The band gap of RbC8 is 0 eV, as it is metallic. Hf2InC is a metallic conductor, and has no band gap. Consider B4.3C, which has a band gap of approximately 2.09 eV. For PrPt2B2C, the band gap is zero. Mo2Ti2AlC3 is a metallic conductor, and has no band gap. Rb2PdC2 is a semiconductor whose band gap is approximately 2.77 eV.